Ga0.6In0.4As exhibits a bandgap of approximately 0.9 eV.

The bandgap of Cr2GaC is 0 eV, as it is metallic.

Going from Ga2Se1.2Te1.8 to MnGa2S4, the bandgap rises from 1.3 eV to 3.47 eV.